The conduction band of ytterbium(II) selenide (YbSe) lies approximately 1.35 eV above its valence band. Barium triselenide (BaSe3) is a semiconductor. Its band gap is about 1.6 eV. La2PbSe4 and C4H19Cs19Hg7N4Se19 have band gaps of 1.26 and 2.1 eV, respectively.